Cd2BiVO6's band gap is 2.78 eV.

PbBi2Se4 is a narrow-gap material. Its band gap is around 0.32 eV.

Ba2FeBiS5 is a semiconductor with a band gap of about 1.28 eV.

Cs3Bi has a band gap of 0.5 eV.

Ba3Sn0.87Bi2.13Se8 ($E_g$ = 0.79 eV) is a semiconductor.

For Na3BiO4, the band gap is 2.61 eV.